Measured properties

NaTi(SiO3)2 (C2/c) by measurement -> unit cell a = 9.692 Å, b = 8.874 Å, c = 5.301 Å
C20H17ClN2O4 (P1, 296 K) by measurement -> unit cell 10.29 Å³ per atom